Bismuth manganite (BiMnO3) is known to have a band gap of about 0.9 eV. The band gap in manganous oxide (MnO) amounts to about 3.6 eV. The accepted value for the band gap of Li3CaMnN3 is about 1.19 eV. Mn0.47Zn0.53SiN2 (Eg = 3.8 eV) is a wide-gap material.